niobium dioxide (NbO₂)
Bandgap: 0.88 eV

Ba0.4Sr0.6Nb2O6
Bandgap: 3.35 eV